With a band gap of 1.95 eV, CdIn2Se2S2 is a semiconductor. La2O2SO4 has a band gap of about 5.3 eV. The accepted value for the band gap of Cu2GeS1.8Se1.2 is approximately 1.43 eV. Cu2GeS2.4Se0.6 and LiInS2 have band gaps of 1.57 and 3.57 eV, respectively. Bi1.1Sb0.9Te2S is a narrow-gap material with a band gap of approximately 0.36 eV.